Bandgap
- LiZnAs: 1.51 eV
- Li2B4O7: 10.1 eV